Experiment gives Fe0.65Mg0.35CO3 (R-3c, rhombohedral phase I (calcite type), hexagonal setting, 300 K) a unit cell of a = 4.675 Å, c = 15.279 Å.
Experiment gives SiO2 (P222) a unit cell of a = 10.32 Å, b = 12.73 Å, c = 14.17 Å, 19.39 Å³ per atom.
Experiments find that Mg1.4Ni0.6SiO4 (Pnma, 295 K) has a unit cell of b = 5.957 Å.
Experiments find that Zn0.97Cd0.03O (P63mc, doped, wurtzite) has a unit cell of c = 5.201 Å.
Experiment gives MnC6ON8H10 (P-1, 100 K) a unit cell of 10.19 Å³ per atom.
Experiments find that KZnBe3F9 (P-6c2) has a unit cell of a = 6.583 Å, c = 9.623 Å.
Experiments find that LiP (P21/c) has a unit cell of a = 5.582 Å, b = 4.94 Å, c = 10.255 Å.
Experiment gives Dy4Te3N2 (P21/c) a unit cell of a = 7.196 Å, b = 11.64 Å.
Experiment gives GdScO3 (Pnma, orthorhombic perovskite, Pnma setting) a unit cell of a = 5.745 Å, b = 7.931 Å, c = 5.481 Å.
Experiment gives C6H2NS (P212121, 100 K) a unit cell of a = 3.823 Å, b = 8.471 Å, c = 31.554 Å, 12.77 Å³ per atom.
Experiments find that Yb3Sc2Ga3O12 (Ia-3d, powder, cubic garnet, 300 K) has a unit cell of a = 12.391 Å.
Experiments find that Gd3B2O6F3 (C2/c, powder) has a unit cell of a = 12.534 Å, b = 6.237 Å, c = 8.36 Å.
Experiment gives Ir0.8839Fe0.1161O2 (P42/mnm) a unit cell of a = 4.486 Å.
Experiment gives Ca0.55Sr0.45Co1.92As2 (I4/mmm) a unit cell of a = 3.962 Å, c = 11.058 Å.
Experiment gives AlFeCo2 (Fm-3m, polycrystal) a unit cell of a = 5.731 Å.
Experiment gives BaSn2Au2 (P4/nmm, 273 K) a unit cell of a = 4.793 Å, c = 11.213 Å, 25.76 Å³ per atom.
Experiment gives TmAu3Al7 (R-3c, 293 K) a unit cell of c = 20.922 Å.
Experiment gives As2.08Se2.28S0.64 (P21/c) a unit cell of b = 9.742 Å.
Experiments find that H7C6ClO3 (P212121, 200 K) has a unit cell of a = 6.278 Å, b = 8.408 Å, c = 12.603 Å, 9.78 Å³ per atom.
Experiment gives GdH9C5N2O8 (C2221, 296 K) a unit cell of a = 6.692 Å, b = 18.581 Å, c = 8.491 Å, 10.56 Å³ per atom.
Experiment gives CeSI (Pbca) a unit cell of a = 7.06 Å.
Experiments find that C20H26N2O4 (P21/c, 295 K) has a unit cell of a = 11.67 Å, b = 20.935 Å, c = 12.999 Å.
Experiments find that C8H5NO6 (P-1, 293 K) has a unit cell of 10.68 Å³ per atom.
Experiments find that YTaO4 (P2/c, powder) has a unit cell of a = 5.109 Å, c = 5.296 Å.
Experiment gives Gd3GaO6 (Cmc21, 293 K) a unit cell of a = 8.993 Å, b = 11.281 Å, c = 5.481 Å, 13.90 Å³ per atom.
Experiment gives Tb2Mn2O7 (Fd-3m) a unit cell of a = 9.972 Å.
Experiments find that SmFe2Al10 (Cmcm) has a unit cell of c = 9.043 Å.
Experiment gives EuMg2Bi2 (P-3m1, trigonal CaAl2Si2 type) a unit cell of a = 4.777 Å, c = 7.852 Å.
Experiment gives CuTe2Br (P21/c, 293 K) a unit cell of a = 8.345 Å, b = 4.928 Å, c = 15.733 Å.
Experiment gives FeC6O8N14H20 (P-1, 120 K) a unit cell of 9.62 Å³ per atom.
Experiments find that TlCdCl3 (Pnma) has a unit cell of a = 8.922 Å, b = 3.997 Å, c = 14.828 Å, 26.44 Å³ per atom.
Experiments find that GdAu3Al7 (R-3c, 295 K) has a unit cell of c = 20.947 Å.